Bandgap
- Cs(SbS2)2: 2.05 eV
- Bi(SbTe2)3: 0.17 eV
- TmSbPd: 0.09 eV
- SbF3: 4.3 eV